Table 2. Gap of some solids
Material	$E_g$ (eV)
Ce2Ge5Rh3	0
CeAu2Si2	0